It takes about 1.39 eV to lift an electron across the forbidden gap of Ag₈GeS₆.

For Cu₆PS₅Br, the forbidden gap is 2.2 eV.

Thallium(I) sulfide possesses a forbidden gap of about 1.2 eV.

The forbidden gap of lead monosulfide is 0.41 eV.

How wide is the forbidden gap in Mn₃As₂H₂₆S₈N₁₀? It's 2.46 eV.

The conduction band of Pb3.0SBr2.6I1.5 lies 2.33 eV above its valence band.